Cs2PtI6 exhibits a gap of 1.3 eV.

LaPtSi is a metal (E_g = 0 eV).

For InPt3, the gap is zero.

PtSc is a metal, with no gap.

Nb2Pt is a metal, with no gap.

Ce3Pt3Sb4 possesses a gap of approximately 0.08 eV.

PtAs2 is a semiconductor whose gap is about 0.5 eV.

AlPt is a metal, with no gap.

MgPtSi has a gap of 0 eV. It is a metal.

PtSb2 (E_g = 0.1 eV) is a narrow-gap material.